compound, source, value [muB per Ba3FeRu2O9]
"BaRuO3 (P63/mmc, 6-layer polytype, polycrystal, 2 K): Unsaturated magnetisation at 2 K in a 50 kOe field, per Ba3FeRu2O9 formula unit (about one Fe atom), of spin-glass-like 6H BaRuO3 with 35% of the Ru replaced by Fe", measured, 0.51